SnBi₂S₄ is a semiconductor whose bandgap is 0.54 eV. AgPbSbS₃ has a 1.5 eV bandgap. The valence and conduction bands of K₁₀Zn₄Ge₄S₁₇ are separated by 3.34 eV. Consider antimony(III) sulfide, which has a bandgap of 1.7 eV. What is the bandgap of copper tungsten sulfide? It is about 2.1 eV. Cerium fluorosulfide is a semiconductor with a bandgap of about 2.08 eV. SnS0.83Se1.17 exhibits a bandgap of approximately 1.53 eV. Mercury(II) sulfide exhibits a bandgap of around 2.0 eV. Tl₂SnS₃ possesses a bandgap of 1.44 eV. For KYGeS₄, the bandgap is approximately 3.15 eV.